{"formula": "EuCu5 (P6/mmm, for Eu, 2 K)", "source": "measured", "ordered moment [μB]": 7}
{"formula": "Co3(PO4)2 (P21/c, for Co, 4.2 K)", "source": "measured", "ordered moment [μB]": 3.77}
{"formula": "Co4N (Pm-3m, film, for Co, 300 K)", "source": "measured", "ordered moment [μB]": 1.43}
{"formula": "TbMnSi (Pnma, powder, for Tb, 2 K)", "source": "measured", "ordered moment [μB]": 8.63}
{"formula": "CaCo1.86As2 (I4/mmm, for Co, 5 K)", "source": "measured", "ordered moment [μB]": 0.29}
{"formula": "Sr2InOsO6 (P21/c, powder, for Os)", "source": "measured", "ordered moment [μB]": 1.77}
{"formula": "Mn4Ta2O9 (P-3c1, powder, trigonal corundum-derived, for Mn, 1 K)", "source": "measured", "ordered moment [μB]": 4.8}
{"formula": "FeGe (P6/mmm, roughly, for Fe)", "source": "measured", "ordered moment [μB]": 1.7}
{"formula": "LaNi3.5Mn1.5 (P6/mmm, for Ni)", "source": "measured", "ordered moment [μB]": 0.11}
{"formula": "TbMn6Ge6 (P6/mmm, for Tb, 2 K)", "source": "measured", "ordered moment [μB]": 8.43}
{"formula": "Yb2Pt2Pb (P42/mnm, powder, for Yb, 1.5 K)", "source": "measured", "ordered moment [μB]": 2.5}
{"formula": "TbCo2Si2 (I4/mmm, powder, for Tb, 4.2 K)", "source": "measured", "ordered moment [μB]": 8.9}
{"formula": "Ba2NiOsO6 (Fm-3m, powder, for Os, 5 K)", "source": "measured", "ordered moment [μB]": 0.3}
{"formula": "Mn2FeMoO6 (R3, powder, for Mn, 10 K)", "source": "measured", "ordered moment [μB]": 4}
{"formula": "AmFe2 (Fd-3m, polycrystal, for Fe)", "source": "measured", "ordered moment [μB]": 1.7}
{"formula": "YMn6Sn6 (P6/mmm, for Mn, 3 K)", "source": "measured", "ordered moment [μB]": 2.26}
{"formula": "Gd3BWO9 (P63, for Gd, 0.4 K)", "source": "measured", "ordered moment [μB]": 7}
{"formula": "CeMn2Ge2 (I4/mmm, the total moment in a conical structure, at 4 K, by neutron diffraction, on a powder, for Mn)", "source": "measured", "ordered moment [μB]": 3.17}
{"formula": "Ca2CrSbO6 (P21/c, powder, for Cr)", "source": "measured", "ordered moment [μB]": 2.6}
{"formula": "NaMnAs (P4/nmm, at 14 K, by neutron diffraction, for Mn)", "source": "measured", "ordered moment [μB]": 4.01}
{"formula": "LaFe12B6 (R-3m, for Fe)", "source": "measured", "ordered moment [μB]": 0.43}
{"formula": "Cr2F5 (C2/c, the larger of two sites', assigned to Cr²⁺, at 2 K, by neutron diffraction, on a powder, for Cr)", "source": "measured", "ordered moment [μB]": 3.59}
{"formula": "UGaNi (P-62m, for U)", "source": "measured", "ordered moment [μB]": 1.4}
{"formula": "YAlCo4 (P6/mmm, for Co, 2 K)", "source": "measured", "ordered moment [μB]": 1}
{"formula": "Cr2O3 (R-3c, by spherical neutron polarimetry, for Cr)", "source": "measured", "ordered moment [μB]": 2.48}
{"formula": "HoCoSi (Pnma, powder, for Ho, 1.7 K)", "source": "measured", "ordered moment [μB]": 6.5}
{"formula": "Co3FeN (Pm-3m, film, for Co, 300 K)", "source": "measured", "ordered moment [μB]": 1.47}
{"formula": "Cu0.9958Zn0.0042GeO3 (Pmma, for Cu)", "source": "measured", "ordered moment [μB]": 0.06}
{"formula": "Ho2CrSbO7 (Fd-3m, for Cr, 1.5 K)", "source": "measured", "ordered moment [μB]": 2.72}
{"formula": "V3O5 (P2/c, powder, for V, 1.5 K)", "source": "measured", "ordered moment [μB]": 0.67}
{"formula": "MnCoSi (Pnma, for Mn, 4.2 K)", "source": "measured", "ordered moment [μB]": 2.6}
{"formula": "TbCoSi (P4/nmm, for Tb, 2 K)", "source": "measured", "ordered moment [μB]": 8.1}